SrPd2As2 is a metallic conductor, and has no band gap. How wide is the band gap in OsAsS? It's about 1.3 eV. As is characterized by a band gap of 0.3 eV. CaCsFe4As4 is metallic, so its band gap is 0 eV. AsSBr exhibits a band gap of 2.5 eV. LaNiAsO is metallic, so its band gap is 0 eV.